Measured properties

[experimental] Si (Fd-3m, (111) face): Si-H binding energy per hydrogen atom on the reconstructed Si(111)7x7 surface at 0.05 monolayer coverage (positive means bound): value = 2.9 eV
[experimental] CdCu2SnS4 (I-42m, film): Band gap of a Cu2CdSnS4 film with nominally 1 at% Na added as NaCl to the precursor, unchanged from the 1.44 eV of the film with no added Na (both films also take up Na from the soda-lime glass; the Na site is not established): value = 1.44 eV
[experimental] Sb2SeSI2 (Pnma): change of the indirect band gap per unit Se fraction x in SbS1-xSexI (linear fit from x = 0 to 1): value = -0.21 eV
[experimental] ZnSe (F-43m): Depth below the conduction band edge (positive means below) of the second donor level (+/2+) of an isolated Zn interstitial in ZnSe on the tetrahedral site surrounded by four Zn atoms; approximate, estimated from measured hyperfine interactions: value = 1.6 eV
[experimental] GaN (P63mc, 4 K): Photon energy of the deep photoluminescence band that Au doping creates inside the band gap of wurtzite GaN at 4 K (position of the whole band, not its zero-phonon line or the band gap): value = 1.6 eV
[experimental] TiO2 (P42/mnm): Deformation potential b of rutile's indirect (allowed) absorption edge: edge shift per unit strain along [001] with the in-plane lattice held fixed, tensile strain positive, so stretching c lowers the edge. It is not the whole slope under a [001] stress, where the sideways contraction adds a*(exx+eyy) with a = -2.04 eV: value = -4.34 eV
[experimental] SnO2 (P42/mnm, film): Band-gap bowing parameter b of rutile Sn1-xGexO2, defined by Eg(x) = x Eg(GeO2) + (1-x) Eg(SnO2) - b x(1-x), so positive b puts the gap below the linear interpolation; fitted to films with x = 0 to 0.96, end members fixed at 3.81 eV (SnO2) and 4.68 eV (GeO2): value = 1.2 eV
[experimental] CdS (P63mc, film): Band gap of zinc blende CdS in an as-grown polycrystalline film (the gap itself, +/-0.01 eV, not a difference). Such a film converted to wurtzite by annealing at 505 C gave 2.38 eV by the same method: value = 2.4 eV
[experimental] LiInSe2 (Pna21): Hole-trap level above the valence-band maximum (Ev + 0.19 ± 0.03 eV), tentatively assigned to the (0/−) acceptor transition of the In vacancy: value = 0.19 eV
[experimental] Ga2O3 (C2/m, film, 305 K): Franck-Condon (lattice relaxation) energy released after a hole is optically emitted from the nitrogen acceptor at Ev+1.9 eV to the valence band in beta-Ga2O3 (positive = vertical transition lies above the equilibrium one), for dilute N of 2e16 cm-3. The authors assign the level to N on oxygen site III: value = 0.8 eV
[experimental] Zr (P63/mmc, polycrystal): Work function of the atomically clean surface of coarse-grained polycrystalline Zr, an average over its exposed faces and not that of any one face (absolute value, ±0.02 eV): value = 3.95 eV
[experimental] InSe (P63/mmc): Height above the valence-band top of the acceptor level in p-type InSe doped with 0.02 to 0.1 at.% Hg (positive means inside the gap); photoluminescence and Hall effect give the same position: value = 0.07 eV
[experimental] Bi2Se3 (Pnma, polycrystal, 83 K): Peak photon energy of a weak, broad cathodoluminescence band of orthorhombic (Pnma) Bi2Se3 at 83 K, ascribed to native defect levels in the gap. The authors tentatively link it to Bi-on-Se antisites or Se vacancies, only by comparison with calculated levels; the defects were not identified directly and their concentration is unknown: value = 0.835 eV
[experimental] K (Im-3m): Activation energy of self-diffusion in bcc potassium, read as the formation plus migration energy of one vacancy (positive: energy cost): value = 0.386 eV
[experimental] GaCuS2 (I-42d): Approximate acceptor ionisation energy of the Cu vacancy (the presumed intrinsic acceptor) in CuGaS2, above the valence-band maximum, in the low-concentration limit: value = 0.12 eV
[experimental] LuPO4 (I41/amd, powder): Band gap of LuPO4 minus that of YPO4, across the Lu(x)Y(1-x)PO4 series (positive: replacing all Lu by Y narrows the gap), approximate; inferred from the gradual shift of electron-trap depths in thermoluminescence and ascribed to the conduction-band bottom: value = 0.2 eV
[experimental] InSb (F-43m): Bowing parameter c of the direct (Gamma) band gap of AlxIn1-xSb at room temperature, in Eg(x) = (1-x)Eg(InSb) + x Eg(AlSb) - c x(1-x); positive c means the gap lies below the linear interpolation: value = 0.43 eV
[experimental] InN (P63mc, film): Upper limit on the migration barrier of the isolated In vacancy in InN, estimated from the vacancies being seen to anneal out at or below 475 °C: value = 1.9 eV
[experimental] Ga2O3 (R-3c, rhombohedral corundum alpha phase, 300 K): direct gap bowing, polarization perpendicular to c, x from 0 to 1: value = 1.31 eV
[experimental] CuI (F-43m): Hydrostatic deformation potential of the lowest direct gap E0 of zincblende CuI, dE0/dlnV (negative: the gap widens as pressure reduces the volume): value = -1.1 eV
[experimental] Au (Fm-3m): Formation enthalpy of one Au monovacancy in gold, from equilibrium vacancy concentrations (positive: energy is needed to create the vacancy): value = 0.94 eV
[experimental] VO2 (C2/m): Optical energy gap (±0.1 eV) of VO2 in the M2 phase (C2/m; not VO2(B)). It is nearly the same as earlier measurements on the M1 phase (P21/c), so going from M2 to M1 changes the gap by no resolvable amount. The value is the M2 gap itself, not a difference: value = 0.6 eV
[experimental] SrFeO3 (Pm-3m, film): Onset of the higher absorption band (O 2p/Fe eg to empty minority-spin Fe t2g, not the fundamental gap) with 20% of the Sr replaced by La, up from 1.05 eV in undoped SrFeO3: value = 1.26 eV
[experimental] AlCuSe2 (I-42d, 77 K): Bowing of the band-edge (A) exciton energy of bulk CuAl(1-x)Ga(x)Se2 crystals over x = 0 to 1, as the coefficient c in E = (1-x)E(CuAlSe2) + xE(CuGaSe2) + c x(1-x); negative means the alloy lies below the straight line between the end members: value = -0.28 eV